The accepted value for the bandgap of Bi2W2O9 is 3.0 eV.

W3Os has no bandgap: it is a metal.

The bandgap in Li2Co(WO4)2 amounts to 2.96 eV.

WP is a metal, with no bandgap.

MoWS4 is a semiconductor whose bandgap is about 1.4 eV.

The bandgap of W is 0 eV, as it is metallic.

The bandgap of C2ReW is 0 eV, as it is metallic.

W5SiB2 has no bandgap: it is a metal.

What is the bandgap of W5Si3? It has none, as it is a metal.

Cs2WO1.3Cl4.7 is a semiconductor. Its bandgap is around 1.35 eV.